Table 4. Band gap of some solids
Material	E_g (eV)
Zn₂In₂S₅	2.62
ZnS₂	2.7
K₂ZnSn₂Se₆	1.71
ZrSi	0
NaZrCuSe₃	1.0
ZrAl	0
Zr₅Pt₃	0
BaHf0.176Zr0.824S3	1.88
ZrNi₂Al	0
Zr₂Co	0